Values from experiment

TePb (Fm-3m, 300 K): Hydrostatic pressure coefficient dEg/dP of the PbTe band gap at room temperature (negative: the gap narrows under compression) by measurement -> value -7.5 10^-6 eV/bar